Band gap
- Si₂Al₄O₄N₄: 5.0 eV
- triniobium aluminide: 0 eV
- calcium gadolinium aluminum oxide (CaGdAlO₄): 4.5 eV
- lanthanum aluminate (LaAlO₃): 5.6 eV
- VNi₂Al: 0 eV
- uranium dialuminide (UAl₂): 0 eV
- uranium trialuminide: 0 eV
- LiCAF (LiCaAlF₆): 12.65 eV
- AgAl0.2Ga0.8O2: 2.31 eV
- americium: 0 eV